| Crystal | Band gap (eV) |
|---|---|
| Bi₂TeO₅ | 3.21 |
| BiGdO₃ | 2.25 |
| ZnBi₁₂O₂₀ | 2.69 |
| Ba₂TbBiO₆ | 0.92 |
| CsBiC₄ | 0 |
| BiRh | 0 |
| Bi₃Rh | 0 |
| La0.92Bi1.08S3 | 0.98 |
| AgBiSe₂ | 0.6 |
| BiCuSeO | 0.8 |